The valence and conduction bands of YMoB₄ are separated by 0.28 eV.

Silver molybdate (Ag₂MoO₄) is a wide-gap material. Its energy gap is 3.38 eV.

HoMo₆S₈ has an energy gap of 0 eV. It is a metal.

The accepted value for the energy gap of LaFe0.5Mo0.5O3 is around 2.03 eV.